The bandgap of TbMo6Se8 is 0 eV, as it is metallic. For Bi2Mo3O12, the bandgap is 2.88 eV. For NbMo6S8, the bandgap is zero. The bandgap of NaBiMo1.5W0.5O8 is about 3.13 eV.